The accepted value for the forbidden gap of Pb19As26S58 is approximately 1.59 eV. UPS is metallic, so its forbidden gap is 0 eV. Ho3GaS6 is characterized by a forbidden gap of around 3.03 eV. Dy3GaS6 is characterized by a forbidden gap of approximately 2.8 eV.